SrPtAs is a metal, with no band gap.

Cu3AsSe4 (I-42m) possesses a band gap of about 0.88 eV.